The band gap in CuAlBrCl3 amounts to about 4.39 eV.

The band gap in copper aluminium ditelluride amounts to 2.06 eV.

The conduction band of Ti0.995Cu0.005O2 lies around 3.17 eV above its valence band.

The band gap of Cu2ZnSn0.8Si0.2Se4 is around 1.3 eV.